| Material | $E_g$ (eV) |
|---|---|
| Pb0.8Sn0.2S | 1.22 |
| SnSe | 0.9 |
| SnI2 | 2.4 |
| SnSe0.9Te0.1 | 0.76 |
| SnS1.7Se0.3 | 1.87 |
| Li2CdSnS4 | 3.26 |
| PbSnF4 | 3.5 |
| CsSn0.66Ge0.34Br3 | 1.9 |
| Cs2SnI3.18Br2.82 | 1.52 |
| ScV6Sn6 | 0 |